It takes 1.87 eV to lift an electron across the forbidden gap of CsSnCl0.3Br2.7. HfNi2Sn is a metallic conductor, and has no forbidden gap. What is the forbidden gap of Ga2SnTa5? It has none, as it is a metal. How wide is the forbidden gap in Cu2HgSnSe4? It's 0.17 eV. Mn3Sn is a metal, with no forbidden gap. The forbidden gap of CaSnO3 is 4.4 eV. For Zr3Sn, the forbidden gap is zero. AgGaSnSe4 has a wider forbidden gap (1.7 eV) than NaSnAs (0.65 eV). CdSnO3 is a semiconductor. Its forbidden gap is around 3.0 eV.